Pd3Ag2S
Band gap: 0 eV

BaCu2S2
Band gap: 2.3 eV

HgBi2S4
Band gap: 1.41 eV

Cu2BaGeS4
Band gap: 2.49 eV

CdAl2S4
Band gap: 4.2 eV

PbSnS3
Band gap: 1.05 eV